| Material | E_g (eV) |
|---|---|
| Lu0.5Tm0.5VO4 | 3.66 |
| TmTe | 0.3 |
| Tm₂S₃ | 2.43 |
| TmNiSb | 0.26 |
| CdTm₂S₄ | 2.4 |
| ZnTm₂S₄ | 3.6 |
| LaTmS₃ | 1.6 |
| Tm | 0 |
| CeTmS₃ | 1.3 |
| TmVO₄ | 3.7 |